It takes 4.1 eV to lift an electron across the band gap of K₂BaP₂S₆.

For perchlorate of potash (KClO₄), the band gap is 6.0 eV.

The accepted value for the band gap of KBiS₂ (alloy) is 1.23 eV.

How wide is the band gap in KEuGeS₄? It's 1.71 eV.

The band gap in potassium nickel trifluoride (KNiF₃) amounts to approximately 6.2 eV.

The accepted value for the band gap of K₂ZnS₂ is 3.9 eV.